What is the band gap of NaFe(WO₄)₂? It is around 2.3 eV. Al₂O₃ (sapphire) is an insulator with a band gap of 9.0 eV. LiNb0.11Ta0.89O3 and CdSiO₃ have band gaps of 4.01 and 5.1 eV, respectively. The valence and conduction bands of InSbMoO₆ are separated by 2.9 eV. The band gap in Fe₁₀Ti₁₀O₃₅ amounts to 2.5 eV.